## YTaO4 (P2/c, powder): Enthalpy of formation from the binary oxides (not the elements) of monoclinic M' YTaO4 with Zr replacing Y and Ta equally, ZrxY0.5-x/2Ta0.5-x/2O2. One approximate value is given for the whole range x = 0 to 0.2, per mole of that one-cation formula; negative means more stable than the oxides. The M polymorph is the same within error
Experimental results
value: -45 kJ/mol of ZrxY0.5-x/2Ta0.5-x/2O2